Reported measurements

formula	value (experimental) [GPa]
Fe (Im-3m): Pressure at which bcc and hcp iron are estimated to be in equilibrium (equal Gibbs energy), taken as the mean of the measured onset pressures of bcc to hcp on loading and hcp to bcc on unloading (±0.8 GPa); hcp is the stable phase above it	10.7
Sr3Fe2O5 (Immm, powder): Pressure at which Sr3Fe2O5 changes on compression from its ambient Immm structure to an Ammm structure, with the ladder blocks shifting so that the rock-salt SrO block becomes CsCl-type and the volume drops (uncertainty 2 GPa)	30
MnHO2 (P21/c, (P21/c setting): Zero-pressure axial modulus for shortening of the a axis (P21/c setting) under pressure up to 12.7 GPa at room temperature, on the same scale as the bulk modulus of 86 GPa (larger means less compressible; a is the stiffest axis)	93
CsPb2Cl5 (I4/mcm): Zero-pressure bulk modulus B0 = -V dP/dV, from a third-order Birch-Murnaghan fit of cell volume against hydrostatic pressure up to about 4.2 GPa at room temperature	13.1
InAs (F-43m, powder): Pressure at which InAs transforms from zinc blende (F-43m) to rocksalt (Fm-3m) on increasing pressure (uncertainty 0.5 GPa)	7.5
CePd2P2 (I4/mmm, ThCr2Si2-type tetragonal): disappearance of ferromagnetic order without structural change	12
TeO3 (R-3c, powder): Pressure up to which the ambient R-3c (VF3-type) phase persists on room-temperature compression without a pressure medium; a lower bound, being the highest pressure reached, with no phase transition seen by Raman scattering	110
SnSe2 (P-3m1): Approximate pressure at which the band gap closes on compression, judged from the resistivity becoming flat in temperature (the semiconductor-to-metal transition spans 8-13 GPa; quasi-hydrostatic NaCl medium)	8